Experimental results

formula	hole mass (lab-measured) [m_e]
P (Cmce, orthorhombic black phosphorus, along a, 5 K)	-0.54
EuMg2Bi2 (P-3m1, powder, 300 K)	0.71
InSb (F-43m, light holes)	0.015
Eu0.25Yb0.25Ca0.5Mg2Bi2 (P-3m1, 300 K)	0.77